Experiment gives SiP2O7 (P21/c) a unit cell of 11.0 Å³ per atom.
Experiments find that Cu3Sb0.92Sn0.08Se4 (I-42m, 98.5% dense) has a unit cell of a = 5.65 Å, c = 11.25 Å.
Experiments find that UMoC2 (Pnma, powder, 295 K) has a unit cell of a = 5.61 Å, b = 3.24 Å, c = 10.96 Å.
Experiment gives AlCo (Pm-3m) a unit cell of a = 2.86 Å.